{"formula": "ErRh6Ge4 (P-6m2)", "source": "measured", "unit cell": "a = 7.147 Å"}
{"formula": "HoAl2Pt5 (I4/mmm, polycrystal)", "source": "measured", "unit cell": "a = 4.069 Å, c = 14.945 Å"}
{"formula": "C6H9Cl3N3Nb (P-1, 297 K)", "source": "measured", "unit cell": "14.27 Å³ per atom"}
{"formula": "Na3B20 (Cmmm)", "source": "measured", "unit cell": "a = 5.701 Å, b = 18.695 Å, c = 4.151 Å, 9.62 Å³ per atom"}
{"formula": "K2CaAs2O7 (P21/c)", "source": "measured", "unit cell": "a = 9.222 Å, b = 5.835 Å, c = 14.698 Å"}
{"formula": "ScNiSi (Pnma, powder)", "source": "measured", "unit cell": "c = 6.955 Å"}
{"formula": "Yb2CdS4 (Fd-3m, powder)", "source": "measured", "unit cell": "a = 11.056 Å"}
{"formula": "H5C5IBrN (P21/c, 295 K)", "source": "measured", "unit cell": "14.74 Å³ per atom"}
{"formula": "Na0.33V2O5 (C2/m, powder, beta, monoclinic, 300 K)", "source": "measured", "unit cell": "a = 15.443 Å, b = 3.615 Å, c = 10.085 Å"}
{"formula": "SnB2O3F2 (P31m)", "source": "measured", "unit cell": "c = 4.762 Å"}
{"formula": "Ca3N2 (R-3c)", "source": "measured", "unit cell": "a = 6.199 Å, c = 16.63 Å"}
{"formula": "ScAg (Pm-3m)", "source": "measured", "unit cell": "a = 3.412 Å"}
{"formula": "Mn3GaN (Pm-3m, 295 K)", "source": "measured", "unit cell": "a = 3.888 Å"}
{"formula": "NdMn2Si2 (I4/mmm)", "source": "measured", "unit cell": "a = 4.008 Å"}
{"formula": "Zr (P63/mmc, 298 K)", "source": "measured", "unit cell": "a = 3.232 Å, c = 5.148 Å"}
{"formula": "CrHO2 (Pmn21)", "source": "measured", "unit cell": "a = 2.995 Å, b = 4.298 Å, c = 4.862 Å, 7.82 Å³ per atom"}
{"formula": "C10H20CuN2O4 (P1, 295 K)", "source": "measured", "unit cell": "8.20 Å³ per atom"}
{"formula": "HfTl4S4 (P-1, 296 K)", "source": "measured", "unit cell": "26.25 Å³ per atom"}
{"formula": "Sm4Se3O4 (Amm2)", "source": "measured", "unit cell": "b = 3.94 Å"}
{"formula": "Na2Ca3Si3O10 (C2/c)", "source": "measured", "unit cell": "13.76 Å³ per atom"}
{"formula": "Ga3Ru (P42/mnm)", "source": "measured", "unit cell": "a = 6.473 Å, c = 6.706 Å, 17.56 Å³ per atom"}
{"formula": "Zr0.96Fe0.04SiO4 (I41/amd)", "source": "measured", "unit cell": "a = 6.597 Å, c = 5.983 Å"}
{"formula": "Mn3O4 (I41/amd, powder, tetragonal spinel, 298 K)", "source": "measured", "unit cell": "a = 5.763 Å, c = 9.469 Å"}
{"formula": "Fe3GeTe2 (P63/mmc, layered hexagonal)", "source": "measured", "unit cell": "a = 3.991 Å, c = 16.33 Å"}
{"formula": "Rb(In3Au2)2 (P-6m2, 293 K)", "source": "measured", "unit cell": "a = 8.079 Å, c = 4.486 Å"}
{"formula": "SrAl2B2O7 (R-3c)", "source": "measured", "unit cell": "a = 4.893 Å, c = 47.78 Å, 13.76 Å³ per atom"}
{"formula": "BaCaC2O6 (P21/m)", "source": "measured", "unit cell": "13.32 Å³ per atom"}
{"formula": "Tm15S22 (C2/m)", "source": "measured", "unit cell": "22.04 Å³ per atom"}
{"formula": "Pb0.920Sr0.080Te (Fm-3m, rock salt)", "source": "measured", "unit cell": "a = 6.492 Å"}
{"formula": "TiSe2 (P-3m1, powder, 1T trigonal)", "source": "measured", "unit cell": "c = 6.011 Å"}
{"formula": "CH3ON5 (Pbca, 298 K)", "source": "measured", "unit cell": "a = 5.531 Å, b = 13.673 Å, c = 9.887 Å, 9.35 Å³ per atom"}
{"formula": "TlAgTeO3 (Iba2)", "source": "measured", "unit cell": "a = 10.745 Å"}